| Material | Eg (eV) |
|---|---|
| YMo₆Se₈ | 0 |
| Mo₂N | 0 |
| BaMo₆Se₈ | 0 |
| CsMoO₃(IO₃) | 3.1 |
| MoP | 0 |
| InMo₃Se₃ | 0 |
| MoB | 0 |
| Y₂Mo₄O₁₅ | 3.5 |
| Mo₃Tc | 0 |
| CsLiMoO₄ | 4.2 |